Al2SiO5 (Pnma): Zero-pressure density of kyanite III, the monoclinic high-pressure form of Al2SiO5 made above about 17 GPa and 2300-2500 K (the density of that phase itself, not a difference from Pnma sillimanite) | lab-measured | value 3.982 g/cm3
Ti (Im-3m): Density of single-phase bcc (beta) titanium from x-ray diffraction at a shock pressure of 71.1 GPa (a hot, shock-compressed state, not cold hydrostatic compression); density rises with pressure | lab-measured | value 6.474 g/cm3
B2O3 (P3121): Density of B2O3 after the change from trigonal B2O3-I (P3121) to orthorhombic B2O3-II (Cmc21), at ambient conditions; it rises from 2.55 g/cm3 in B2O3-I | lab-measured | value 3.11 g/cm3
Ti (Im-3m): Density of single-phase bcc (beta) titanium from x-ray diffraction at a shock pressure of 82.7 GPa (a hot, shock-compressed state, not cold hydrostatic compression); density rises with pressure | lab-measured | value 6.636 g/cm3